With a forbidden gap of 1.4 eV, Ba₂BiInSe₅ is a semiconductor. Another example is Cs₄Cd(BiCl₆)₂, with a forbidden gap of approximately 3.2 eV. The accepted value for the forbidden gap of BiMnVO₅ is 1.8 eV. Eg(BaBiBS₄) = 2.34 eV.